For CsGdZnS3, the bandgap is 3.7 eV.

RbZnAgS2 (E_g = 2.05 eV) is a semiconductor.

Mo6S8Tb has no bandgap: it is a metal.

E_g(HfS1.2Se0.8) = 1.66 eV.

The accepted value for the bandgap of Rb4GeP4S12 is approximately 3.0 eV.

PbS exhibits a bandgap of 0.41 eV.